TaGeSi is metallic, so its band gap is 0 eV.

For Yb2AlSi2, the band gap is zero.

Lu2Fe3Si5 is a metal, with no band gap.

The conduction band of Ba0.35Sr0.65Si2 lies 1.15 eV above its valence band.